The band gap is 2.25 eV in PbVO3Cl, against 0.15 eV in tetravanadium heptoxide (V4O7).

The band gap of barium indium oxide (Ba2In2O5) (2.94 eV) is narrower than that of terbium chromite (TbCrO3) (3.27 eV).

Bi1.5Sb0.5YO4Cl has a 2.1 eV band gap.

The valence and conduction bands of ytterbium ferrite are separated by 2.1 eV.